The bandgap is 0 eV for UB4 and 4.27 eV for Cd12Ge17B8O58.